The bandgap in YOF amounts to 7.2 eV.

The bandgap of YCuTe2 is about 0.6 eV.

CsHgYSe3 is a semiconductor. Its bandgap is 2.54 eV.

What is the bandgap of Rh2Y3? It has none, as it is a metal.

What is the bandgap of RhY3? It has none, as it is a metal.

Ir3Si5Y2 has no bandgap: it is a metal.